Band gap
- B₁₂As₂: 3.47 eV
- MgB₇: 1.9 eV
- B₄Ru₄Y: 0 eV
- B₆Si: 0.5 eV